Strontium iron niobate is characterized by a bandgap of approximately 2.06 eV.

The bandgap in gadolinium orthoferrite amounts to 2.21 eV.

PrO2 is characterized by a bandgap of about 2.0 eV.

Gd2FeSbO7 possesses a bandgap of approximately 2.15 eV.

Bi2CrO6 has a 2.05 eV bandgap.

How wide is the bandgap in Bi4O5I2? It's around 2.18 eV.